| Crystal | Band gap (eV) |
|---|---|
| SnS1.88Se0.12 | 2.01 |
| Pb0.93Sn0.07Te | 0.16 |
| PbSnS₂ | 1.05 |
| Rb₂SnCl₆ | 4.42 |